Gap
- RhZr: 0 eV
- ZrRuP: 0 eV
- ZrB12: 0 eV
- BaZrN2: 1.97 eV